| Compound | E_g (eV) |
|---|---|
| SnS | 1.08 |
| SnIn4S8 | 2.0 |
| V3Sn | 0 |
| K2ZnSn2Se6 | 1.71 |
| CsSnBr0.99Cl2.01 | 2.42 |
| Ag8SnSe6 | 0.82 |